Pb₂Se₂O₇ exhibits a band gap of approximately 3.49 eV. It takes 0.3 eV to lift an electron across the band gap of PbTe0.65Se0.35.